Nb3Se12I has a band gap of 0.2 eV. Niobium-germanium (Nb3Ge) is a metal, with no band gap. Nb3Te is a metal (Eg = 0 eV). For Sr2GaNbO6, the band gap is around 3.8 eV. It takes approximately 3.1 eV to lift an electron across the band gap of Ag2Nb4O11. NbRuSi has no band gap: it is a metal.